With a gap of approximately 1.77 eV, Cd4GeSe6 is a semiconductor.

Hg2GeSe4 is a semiconductor. Its gap is 1.17 eV.

What is the gap of ScPdGe? It has none, as it is a metal.

For Ge2Ir2La, the gap is zero.